Table 2. Band-gap energy of some solids
Material	$E_g$ (eV)
LiCu3TiS4	2.23
dizinc titanate (Zn2TiO4)	3.44
YTiO3	1.0
Sr3Ti2O7	3.2